Going from CaMg₂N₂ to CaCl₂, the band gap rises from 3.2 eV to 10.5 eV.

CaSnN₂'s band gap is approximately 2.3 eV.

The band gap of LuCoC₂ is 0 eV, as it is metallic.

Another example is C₅H₆IN₃O₂, with a band gap of 2.53 eV.

It takes around 5.06 eV to lift an electron across the band gap of Na₂H₃C₃N₃O₄.